Table 7. Band gap of some solids
Material	$E_g$ (eV)
YC2	0
C30H38N2O2S2	2.52
Mo3Al2C	0
FeC2(SN)2	3.2
ScC	0
MoWC2	0